Band gap
- SnS1.4Se0.6: 1.65 eV
- Cu1.85Zn0.66Cd0.44SnS4.1: 1.41 eV
- SnSe0.8Te0.2: 0.6 eV
- tin monosulfide: 1.08 eV